Values from experiment

ThO2 (Fm-3m, 295 K): Upper end of the 20 to 30 GPa pressure range in which ThO2 transforms from fluorite to the cotunnite (Pnma) structure at room temperature by measurement -> value 30 GPa
AlAs (F-43m): Zero-pressure bulk modulus B0 = -V dP/dV of zinc-blende AlAs, from the equation of state fitted to its volume under pressure, ±4 GPa by measurement -> value 74 GPa